[experimental] Si (Cmcm): Donor ionisation energy of residual Na in open-framework Si24: the donor level lies this far below the conduction-band edge (n-type). The Na, under 0.1 at%, is left over from the Na4Si24 precursor and is a guest in the channels, not a substitute on a Si site: value = 0.032 eV
[experimental] MgO (Fm-3m, 77 K): Photon energy of the optical absorption peak of the neutral oxygen vacancy (F centre, two trapped electrons) in MgO, at liquid-nitrogen temperature: value = 5.03 eV
[experimental] SiC (F-43m, 3-layer polytype): Migration energy of interstitial Mn (carbon-coordinated tetrahedral site) in SiC, lower end of the 1.9-2.7 eV range estimated from the site changes of trace implanted Mn on annealing at 500-700 degC: value = 1.9 eV
[experimental] SiO2 (P3221): Approximate peak energy of the sub-gap optical absorption band tentatively assigned to the E'2 centre (modelled as a hydrogen atom bound at an oxygen vacancy) in irradiated alpha-quartz; the assignment is unconfirmed: value = 5.4 eV
[experimental] YVO4 (I41/amd): Drop in the band gap of YVO4 when zircon (I41/amd) turns into scheelite (I41/a) at about 7.4 GPa (zircon minus scheelite, both at the transition pressure; positive means scheelite has the smaller gap): value = 1.05 eV
[experimental] CdTe (F-43m, film): Band-gap bowing parameter b of zinc blende CdTe1-xSex (Se replacing Te), defined by Eg(x) = x Eg(CdSe) + (1-x) Eg(CdTe) - b x(1-x), so positive b means the gap lies below the linear interpolation; fitted to films with x = 0 to 0.5 and a literature gap for CdSe: value = 0.78 eV
[experimental] GaN (P63mc, film): Redshift of the near-band-edge emission of Er-doped GaN relative to undoped GaN (positive: to lower energy), attributed to an Er-related level about 0.2 eV below the conduction band rather than to a narrower host gap: value = 0.19 eV
[experimental] Os (P63/mmc, (0001) face): Surface core-level shift of Os(0001): core-level binding energy of the surface atoms minus that of bulk atoms (negative means less strongly bound at the surface): value = -0.41 eV